Nb₂SC is metallic, so its energy gap is 0 eV. The energy gap of BeS is 5.5 eV. SrTmCuS₃ ($E_g$ = 2.57 eV) is a semiconductor. CsCu₅S₃ ($E_g$ = 1.41 eV) is a semiconductor. $E_g$(P₂Pd₃S₈) = 2.12 eV. AgIn₅S₈ has a 1.8 eV energy gap.